With a band gap of about 1.64 eV, Cd0.95Be0.05Te is a semiconductor. How wide is the band gap in ZnCdSe2? It's 2.1 eV. Cd0.5Ca0.5O's band gap is 2.83 eV. For cadmium thiogermanate, Eg = 2.52 eV. The conduction band of cadmium germanium phosphide lies 1.8 eV above its valence band. How wide is the band gap in CdSe0.4Te0.6? It's 1.4 eV.